TmNi2B2C is a metal ($E_g$ = 0 eV). With a band gap of around 3.2 eV, Ba2NiWO6 is a wide-gap material. YNiGe3 has no band gap: it is a metal. The band gap of Cu0.9Ni0.1 is 0 eV, as it is metallic.